Reported measurements

Eu(MnGe)2 (I4/mmm, by Mössbauer spectroscopy) was studied experimentally, and its lanthanide valence equals 2. As measured, EuRhAl4Si2 (P4/mmm, at 4.2 K, by Mössbauer spectroscopy) is found to have a lanthanide valence of 2.